Table 7. Band gap of some solids
Material	E_g (eV)
KEuSiS₄	1.72
Ho₂Al₃Si₂	0
Si₆O₃H₆	2.6
CeRu₂Si₂	0
iron disilicide	0.85
Cu1.95Zn1.00Ge0.37Si0.64Se4	1.78